Reported measurements

When GaN (P63mc, 295 K) is measured, the electron mobility is 1591 cm²/(V s).

Researchers measured ScN (Fm-3m, 1.2e+18 carriers per cm³, Hall, 295 K) and found that its electron mobility is 264 cm²/(V s).

Researchers measured Ga4SeS3 (P63/mmc, 1e+09 carriers per cm³, 295 K) and found that its electron mobility is 48 cm²/(V s).

When ZrCoBi (F-43m, polycrystal, 98.1% dense, 3.1e+20 carriers per cm³, Hall, 295 K) is measured, the electron mobility is 1.37 cm²/(V s).

When CdO (Fm-3m, film, 2.6e+19 carriers per cm³, Hall, 295 K) is measured, the electron mobility is 124 cm²/(V s).

When YbB12 (Fm-3m, Hall, 300 K) is measured, the electron mobility is 3 cm²/(V s).

Researchers measured CoSb3 (Im-3, 9.7e+18 carriers per cm³, Hall, 295 K) and found that its electron mobility is 84.4 cm²/(V s).

When Pb0.675Sn0.325Se (Fm-3m, 1.9e+18 carriers per cm³, Hall, 300 K) is measured, the electron mobility is 1200 cm²/(V s).

Researchers measured La0.03Ba0.776Sr0.194SnO3 (Pm-3m, 300 nm, Hall, 295 K) and found that its electron mobility is 29 cm²/(V s).

When CdS (P63mc, drift, 295 K) is measured, the electron mobility is 275 cm²/(V s).

When Sr0.97La0.03SnO3 (Pnma, film, 3.3e+20 carriers per cm³, Hall, 295 K) is measured, the electron mobility is 55.8 cm²/(V s).

Researchers measured La0.03Ba0.97SnO3 (Pm-3m, film, 200 nm, 2.2e+20 carriers per cm³, Hall, 295 K) and found that its electron mobility is 64 cm²/(V s).

Researchers measured AgIn0.95Sn0.05O2 (R-3m, film, 2.7e+19 carriers per cm³, Hall, 295 K) and found that its electron mobility is 0.47 cm²/(V s).

When In2Se3 (P61, film, 400 nm, Hall, 295 K) is measured, the electron mobility is 60 cm²/(V s).

When Ga2O3 (C2/m, 295 K) is measured, the electron mobility is 180 cm²/(V s).

When CdO (Fm-3m, film, Hall, 295 K) is measured, the electron mobility is 216 cm²/(V s).

Researchers measured Cu4Sn7S16 (R-3m, polycrystal, 99% dense, 4.1e+18 carriers per cm³, Hall, 300 K) and found that its electron mobility is 34 cm²/(V s).

Researchers measured Sn3N4 (Fd-3m, film, 1e+18 carriers per cm³, Hall, 295 K) and found that its electron mobility is 1 cm²/(V s).

Researchers measured In0.93Ga0.07As (F-43m, Hall, 300 K) and found that its electron mobility is 11000 cm²/(V s).

When AsS (P21/c, drift, 298 K) is measured, the electron mobility is 0.02 cm²/(V s).

When Mg2Ge (Fm-3m, Hall, 300 K) is measured, the electron mobility is 530 cm²/(V s).

When Zn3N2 (Ia-3, film, Hall, 295 K) is measured, the electron mobility is 388 cm²/(V s).

Researchers measured Ta3N5 (Cmcm, film, 60 nm, 6.5e+19 carriers per cm³, Hall, 295 K) and found that its electron mobility is 0.9 cm²/(V s).

Researchers measured CdGeAs2 (I-42d, 1e+17 carriers per cm³, 295 K) and found that its electron mobility is 2000 cm²/(V s).

Researchers measured BaZrS3 (Pnma, film, 1.6e+20 carriers per cm³, Hall, 300 K) and found that its electron mobility is 11.1 cm²/(V s).

Researchers measured Hg0.798Cd0.202Te (F-43m, 3.2e+16 carriers per cm³, Hall, 296 K) and found that its electron mobility is 11900 cm²/(V s).

When HgCr2Se4 (Fd-3m, 8e+17 carriers per cm³, Hall, 250 K) is measured, the electron mobility is 28 cm²/(V s).

When InAs0.2P0.8 (F-43m, 1.7e+16 carriers per cm³, Hall, 300 K) is measured, the electron mobility is 4249 cm²/(V s).

Researchers measured CdGeAs2 (I-42d, 295 K) and found that its electron mobility is 2500 cm²/(V s).

When Ag1.99Te (P21/c, 97% dense, Hall, 300 K) is measured, the electron mobility is 3932 cm²/(V s).

Researchers measured Ga2Te2Se (F-43m, Hall, 295 K) and found that its electron mobility is 30 cm²/(V s).

Researchers measured VFe1.05Sb (F-43m, 1e+20 carriers per cm³, Hall, 300 K) and found that its electron mobility is 54 cm²/(V s).